| Material | E_g (eV) |
|---|---|
| CsCuPSe3 | 2.44 |
| RbPbPSe4 | 2.07 |
| CeCd3P3 | 0.75 |
| ThPS | 0 |
| SiP2 | 2.0 |
| Ag1.5Cu1.5PS4 | 2.37 |
| MoNiP | 0 |
| Cs3AuP2Se8 | 2.24 |
| OsP4 | 0.4 |
| AgBi(PSe3)2 | 1.4 |